Al2CdSe4 exhibits a bandgap of about 2.95 eV. K2HgSnSe4 possesses a bandgap of around 2.01 eV. Pr4Se3O4 ($E_g$ = 1.87 eV) is a semiconductor. CrSbSe3 ($E_g$ = 0.7 eV) is a semiconductor. CuCr2Se4 is a metal ($E_g$ = 0 eV). The bandgap of FePSe3 is 1.3 eV. CsGaSe3 exhibits a bandgap of about 2.17 eV. WSe2 is characterized by a bandgap of around 1.2 eV. CsNi2Se2 has no bandgap: it is a metal. How wide is the bandgap in CdTl2SnSe4? It's about 1.39 eV.